RbPb2Br5 (E_g = 3.51 eV) is a wide-gap material.

RbPbCO3F has a wider band gap (4.1 eV) than RbCu2VS4 (1.45 eV).

Rb2Au2I6 is a semiconductor. Its band gap is 1.11 eV.

The accepted value for the band gap of RbPb2Br4I is 2.94 eV.

E_g(Rb2Cd(SeO3)2) = 4.75 eV.